Laboratory data

compound & method & Eu2+ emission energy [eV] \\
\hline
LuPO4 (I41/amd, as the absorption less the Stokes shift) & experiment & 2.89 \\
KCl (Fm-3m, as the absorption less the Stokes shift, from compiled spectroscopic data) & experiment & 2.93 \\
CaO (Fm-3m, from the absorption and Stokes shift) & experiment & 1.68 \\